| Crystal | Band gap (eV) |
|---|---|
| CeB2Rh2C | 0 |
| titanium silicon carbide | 0 |